Experimental results

| compound | value [mK], experimental |
|---|---|
| Nd2Zr2O7 (Fd-3m, powder): Néel temperature of the all-in-all-out antiferromagnetic order in Nd2Zr2O7 with 20% of the Nd replaced by La (370 mK without La) | 240 |
| Yb(SiRh)2 (I4/mmm): Antiferromagnetic ordering (Néel) temperature of YbRh2Si2 with 10% of the Rh replaced by Fe, listed as zero because no order is detected (paramagnetic Fermi liquid), against 70 mK in the undoped crystal | 0 |